For As0.7P0.3, Eg = 0.28 eV. MnP4 (C2/c) is a narrow-gap material with a band gap of about 0.28 eV. For tungsten monophosphide, the band gap is zero. Cu3PS3Se is characterized by a band gap of 2.06 eV.